For NiO, the band gap is 3.85 eV.

Ag2Mo2O7's band gap is about 2.63 eV.

Consider Zn0.9Ga0.1N0.1O0.9, which has a band gap of around 2.82 eV.

ReO3 has a band gap of 0 eV. It is a metal.

Mn2O3 is a narrow-gap material with a band gap of 0.45 eV.

RbZn2BO3Cl2 exhibits a band gap of around 6.26 eV.

The accepted value for the band gap of Pb2TiOF(SeO3)2Cl is around 3.34 eV.

CsMg0.25W1.75O6 has a band gap of about 3.5 eV.

The band gap is 6.1 eV in SrHfO3, against 4.1 eV in Tm(IO3)3.